| Crystal | $E_g$ (eV) |
|---|---|
| HgS | 2.0 |
| HgBi₂S₄ | 1.41 |
| Cs₂Hg₆S₇ | 1.63 |
| Hg₂GeSe₄ | 1.17 |
| Tl₂SnHgSe₄ | 1.26 |
| KHgSbSe₃ | 1.85 |